Take the energy gap of silver indium diselenide (AgInSe₂) to be 1.23 eV. It takes about 1.44 eV to lift an electron across the energy gap of Ba₃In₂Ag₂Se₂O₅. What is the energy gap of disilver monofluoride? It has none, as it is a metal. How wide is the energy gap in silver fluoride? It's 2.8 eV.